| formula | unit cell, experimental |
|---|---|
| Sr4Al6SO16 (I-43m) | a = 9.4 Å, 15.38 Å³ per atom |
| KReF6 (P-4c2, powder) | a = 5.044 Å, c = 10.09 Å |
| ErNiO3 (P21/c) | 10.52 Å³ per atom |
| NbGaO4 (C2/m) | a = 12.66 Å, b = 3.792 Å, c = 6.615 Å |
| YPd3 (Pm-3m) | a = 4.069 Å |
| Cs5AsP4S12 (P42/m, 293 K) | a = 13.588 Å, c = 7.3 Å, 30.63 Å³ per atom |
| Mg21Zn25 (R-3c, 293 K) | a = 25.776 Å, c = 8.762 Å, 18.27 Å³ per atom |
| Gd2O3 (Ia-3) | a = 10.79 Å, 15.70 Å³ per atom |
| ScRh6P4 (P3) | a = 6.968 Å, c = 3.666 Å |
| Sn4P2.65 (R-3m) | a = 3.968 Å, c = 35.34 Å |
| Ni0.95Cu0.05O (Fm-3m, nanostructure) | a = 4.181 Å |
| CsPbIBr2 (Pm-3m) | a = 5.926 Å |
| C12H14Cl4N2O2U (P-1, 298 K) | 12.52 Å³ per atom |
| ScMnO3 (P21/c, 293 K) | a = 5.053 Å |
| Hf4TaC5 (Fm-3m) | a = 4.594 Å |
| PH18C6SI2N3 (Cmc21, 203 K) | a = 10.878 Å, b = 9.085 Å, c = 14.213 Å, 11.33 Å³ per atom |
| MnH10SO9 (P-1) | 9.04 Å³ per atom |
| KWF6 (P-4c2, powder) | c = 10.09 Å |
| SiRh (Pnma) | a = 5.552 Å, b = 3.064 Å, c = 6.374 Å |
| NaCoC4O4 (Pbcm) | a = 5.528 Å, b = 13.741 Å, c = 9.209 Å, 17.49 Å³ per atom |
| Fe0.97Co0.03Ge2 (I4/mcm, 4.2 K) | a = 5.889 Å, c = 4.934 Å |
| C12H13Fe2NO6S2 (P-1, 150 K) | 11.97 Å³ per atom |
| CeOs4P12 (Im-3) | a = 8.063 Å |
| ThSb (Fm-3m) | a = 6.318 Å, 31.52 Å³ per atom |